According to lab measurements, CaAl2Si2H4O10 (Pnma, 155 K) has a unit cell of a = 13.1 Å, b = 5.853 Å, c = 8.766 Å, 8.84 Å³ per atom.

In the laboratory, TcCl3 (R-3m, 140 K) shows a unit cell of a = 10.104 Å, c = 20.12 Å, 24.70 Å³ per atom.

In the laboratory, CH (P-4n2, 15 K) shows a unit cell of a = 7.673 Å, c = 9.191 Å, 8.45 Å³ per atom.

In the laboratory, CeScSi (I4/mmm) shows a unit cell of a = 4.3 Å, c = 15.8 Å.

In the laboratory, ZnPdF6 (R-3) shows a unit cell of c = 13.69 Å.

In the laboratory, K6ZnS4 (P63mc, powder) shows a unit cell of a = 9.779 Å, c = 7.623 Å.

In the laboratory, Ti2O3 (R-3c, corundum, 300 K) shows a unit cell of c = 13.61 Å.

According to lab measurements, C7H8O3 (P-1, 293 K) has a unit cell of 9.56 Å³ per atom.

According to lab measurements, Nd3TiSb5 (P63/mcm, 295 K) has a unit cell of a = 9.352 Å, c = 6.198 Å, 26.08 Å³ per atom.

In the laboratory, C7H7BO3 (Cc, 120 K) shows a unit cell of 9.60 Å³ per atom.

According to lab measurements, ZnCdPt2 (P4/mmm) has a unit cell of a = 2.9 Å, c = 7.24 Å, 15.22 Å³ per atom.

According to lab measurements, K2U3I4O20 (P-1, 293 K) has a unit cell of 16.28 Å³ per atom.